Strontium (Sr) is a metal (E_g = 0 eV).

What is the gap of Sr(ZnSb)2? It is 0.27 eV.